What is the bandgap of CsZnYSe₃? It is 2.41 eV.

What is the bandgap of CsBiGeS₄? It is about 2.28 eV.

The bandgap is 2.5 eV in CsAu, against 2.05 eV in Cs(SbS₂)₂.

The conduction band of Cs₂InP₂S₇ lies approximately 3.24 eV above its valence band.

The valence and conduction bands of Cs3Sb0.26Bi1.74Cl9 are separated by approximately 2.95 eV.